Laboratory data

- VO2 (P42/mnm, film): Insulator-to-metal (monoclinic to rutile) transition temperature on heating with 8.7% of the V replaced by Cr, raised from 58.6 deg C in the undoped film (63.2 against 55.3 deg C on cooling): value (lab-measured) 68.5 deg C